Some typical values of the band gap are 0 eV for Rb3Cu8S6, 1.4 eV for Ca3Cu2O4Cl2, 0 eV for LaCu6, 1.5 eV for CuLaPbS3, 1.75 eV for copper nitride, 2.2 eV for CuPS3, 2.21 eV for Cu2MnGeS4, 1.63 eV for Cu2BaSnSe2S2, 2.19 eV for Rb2TiCu2S4 and 1.35 eV for copper selenophosphate (Cu3PSe4).